The conduction band of TaIrGe lies 1.64 eV above its valence band.

ZnGeAs2 possesses a bandgap of 1.15 eV.

Take the bandgap of Na8Pb2(Ge2S6)2 to be 2.43 eV.

Consider Cu7GeSe5I, which has a bandgap of approximately 1.37 eV.